Some typical values of the bandgap are 1.47 eV for Cu2.03Zn1.04Ge0.66Si0.31Se4, 0.74 eV for Si0.096Ge0.882Sn0.022, 2.82 eV for Ce3Br(SiS4)2, 1.3 eV for Cu2ZnSn0.8Si0.2Se4, 0 eV for CePtSi2 and 3.33 eV for AgLaSiS4 (P21/c).